Nickel orthovanadate ($E_g$ = 2.29 eV) is a semiconductor.

Trinickel aluminide (Ni3Al) has a band gap of 0 eV. It is a metal.

Dysprosium nickel borocarbide is a metal, with no band gap.

The band gap of NiTi is 0 eV, as it is metallic.

Molybdenum nickel boride is a metal ($E_g$ = 0 eV).

For Rb1.56Ni0.78Ti7.22O16, $E_g$ = 2.45 eV.